Zn4B6O13
Bandgap: 5.8 eV

TaON (P21/c)
Bandgap: 2.4 eV

LaCrO3
Bandgap: 3.21 eV

Dy4O4Se3
Bandgap: 1.32 eV

Al4SiO8
Bandgap: 7.7 eV

(Al0.11Ga0.89)2O3
Bandgap: 4.88 eV

Fe2TiO5
Bandgap: 2.2 eV

Cu2PbO2
Bandgap: 1.7 eV

Y2SiO5
Bandgap: 6.69 eV

Sr2Mg(BO3)2
Bandgap: 7.21 eV